For Ag2GeTe3, E_g = 0.25 eV.

For Cs2TeBr6, the band gap is approximately 2.2 eV.

Sc6RhTe2 is a metallic conductor, and has no band gap.

Take the band gap of Ba2YInTe5 to be about 1.36 eV.